BiOBr0.875I0.125 has a 2.0 eV band gap. Hg3Se2Br2 is a semiconductor with a band gap of approximately 2.22 eV. The conduction band of TlBr lies approximately 2.68 eV above its valence band. With a band gap of 4.5 eV, CdBr2 is a wide-gap material. CrBr3 is known to have a band gap of about 1.48 eV. SrIBr has a 5.7 eV band gap. AgBr's band gap is 2.6 eV. For CsSnIBr2, the band gap is approximately 1.65 eV. Cs2TiBr6 has a band gap of 1.8 eV. The valence and conduction bands of Pb4SeBr6 are separated by 1.6 eV.